The accepted value for the band gap of Sb2Os is about 0.2 eV. It takes 1.49 eV to lift an electron across the band gap of Al0.8Ga0.2Sb. It takes about 0.43 eV to lift an electron across the band gap of Ca5Ga2Sb6. The conduction band of Ag5SbS4 lies around 1.6 eV above its valence band. The band gap of UPdSb is 0 eV, as it is metallic. Sn2SbS1.5Se0.5I3 is characterized by a band gap of 1.55 eV. The band gap of K3Sb (α) is 1.1 eV. With a band gap of 2.44 eV, Sr2Sb2S3O2 is a semiconductor. Another example is Yb(MnSb)2, with a band gap of 0.4 eV. For BaFe4Sb12, the band gap is zero.